Laboratory data

## BaFe18O27 (P63/mmc)
Measured results
unit cell: a = 5.88 Å, c = 32.84 Å, 10.69 Å³ per atom

## Rb2HgF4 (I4/mmm)
Measured results
unit cell: c = 13.757 Å

## NaZr2ZnF11 (C2/m)
Measured results
unit cell: a = 9.025 Å, b = 6.695 Å, c = 7.721 Å

## SrLi2Nb2O7 (I4/mmm)
Measured results
unit cell: a = 3.958 Å, c = 18.011 Å, 11.76 Å³ per atom

## HoNiC2 (Amm2, polycrystal, 295 K)
Measured results
unit cell: a = 3.545 Å, b = 4.499 Å, c = 6.026 Å

## Ni0.598Cu0.398Al (Pm-3m)
Measured results
unit cell: a = 2.907 Å

## Sr2Co0.5Nb0.5O4 (I4/mmm)
Measured results
unit cell: a = 3.891 Å, c = 12.579 Å

## Sc2W3O12 (Pbcn)
Measured results
unit cell: a = 13.33 Å, b = 9.512 Å, c = 9.596 Å, 17.89 Å³ per atom

## Au2Pb0.951 (Fd-3m, 295 K)
Measured results
unit cell: a = 7.914 Å

## Zn0.99Cr0.01S (P63mc, nanostructure)
Measured results
unit cell: a = 3.828 Å

## Fe0.2Ni1.8P2S6 (C2/m)
Measured results
unit cell: a = 5.848 Å, b = 10.122 Å, c = 6.653 Å

## CH6O2N6 (C2/c, 173 K)
Measured results
unit cell: 9.21 Å³ per atom